Si2Al4O4N4's band gap is approximately 5.0 eV. The band gap of AgCNO (4.0 eV) is narrower than that of Ba2Si5N8 (4.43 eV). For Sr(ZnN)2, E_g = 1.6 eV. For Cd2NF, E_g = 2.48 eV. What is the band gap of magnesium tin nitride? It is 2.3 eV.